Measured properties

composition & method & unit cell \\
\hline
H10WC4Cl4O2 (Cc, 100 K) & experiment & 12.77 Å³ per atom \\
KCaVO4 (Pnma, powder) & experiment & a = 7.263 Å, b = 5.726 Å, c = 9.685 Å \\
NaGaSi2O6 (C2/c, 296 K) & experiment & 10.44 Å³ per atom \\
Mn3Cu0.5Ag0.5N0.91 (Pm-3m, 295 K) & experiment & a = 3.959 Å \\
N4H22CuC6O8 (P-1, 180 K) & experiment & 7.93 Å³ per atom \\
KGdF4 (Fm-3m) & experiment & a = 5.808 Å \\
Si3N4 (P63/m, 295 K) & experiment & a = 7.604 Å, c = 2.906 Å, 10.40 Å³ per atom \\
RbCoF3 (Pm-3m) & experiment & a = 4.127 Å \\
PdI2O6 (Pbca, 293 K) & experiment & a = 5.839 Å, b = 6.037 Å, c = 15.071 Å, 14.76 Å³ per atom \\
La3Ga5SnO14 (P321) & experiment & a = 8.251 Å, c = 5.146 Å, 13.19 Å³ per atom \\
WSe2 (P63/mmc) & experiment & a = 3.282 Å, c = 12.96 Å, 20.15 Å³ per atom \\
CaNb2O6 (Pbcn) & experiment & a = 14.94 Å, b = 5.73 Å, c = 5.22 Å \\
Na2Li2B2O5 (Cmcm, 296 K) & experiment & a = 3.313 Å, b = 9.985 Å, c = 13.4 Å, 10.07 Å³ per atom \\
Bi2S3 (Pnma) & experiment & a = 11.354 Å, b = 3.991 Å, c = 11.188 Å, 25.35 Å³ per atom \\
Ho2NiAl4Ge2 (I4/mmm, polycrystal) & experiment & a = 4.12 Å \\
AgH5C4N2 (P21/c, 293 K) & experiment & 10.66 Å³ per atom \\
CoAs (Pnma, powder, orthorhombic MnP-type, 300 K) & experiment & b = 3.49 Å, c = 5.87 Å \\
Er3InN (Pm-3m) & experiment & a = 4.737 Å \\
Nd2Ir3Sb4 (Pnma, orthorhombic Pr2Ir3Sb4 type, Pnma setting, 300 K) & experiment & a = 16.098 Å, b = 4.529 Å, c = 10.923 Å \\
SiO2 (Cmc21, 150 K) & experiment & a = 13.824 Å, b = 17.42 Å, c = 5.052 Å, 16.90 Å³ per atom \\
MnPd2.73Pt2.27P (P4/mmm, anti-CeCoIn5-type tetragonal, 301 K) & experiment & a = 3.887 Å, c = 6.853 Å \\
Cr3GaN (Pm-3m, powder) & experiment & a = 3.88 Å \\
NaCSN (Pnma) & experiment & a = 13.38 Å, b = 4.09 Å, c = 5.66 Å, 19.36 Å³ per atom \\
AlH9C3O9 (R-3, 150 K) & experiment & a = 9.554 Å, c = 16.965 Å, 10.16 Å³ per atom \\